Reported measurements

compound, source, unit cell
"BaTeO3 (P21/c, 293 K)", experimental, "a = 4.564 Å, b = 5.976 Å, c = 13.65 Å"
Mg6Ni16As7 (Fm-3m), experimental, a = 11.479 Å
"NiC6O4N18H18Cl2 (P3, 298 K)", experimental, "a = 9.326 Å, c = 6.082 Å, 9.35 Å³ per atom"
"VN (Fm-3m, film, 300 nm)", experimental, a = 4.132 Å